Measured properties

MnAlGe (P4/nmm) was studied experimentally, and its unit cell equals a = 3.914 Å, c = 5.933 Å, 15.15 Å³ per atom. Ti(FeGe)6 (P6/mmm, powder, 2 K) was studied experimentally, and its unit cell equals a = 4.998 Å, c = 7.987 Å. As measured, YTiTaO6 (Pbcn) is found to have a unit cell of a = 14.571 Å, b = 5.501 Å, c = 5.179 Å. As measured, H5C6NO3 (P21/c, 90 K) is found to have a unit cell of 9.30 Å³ per atom.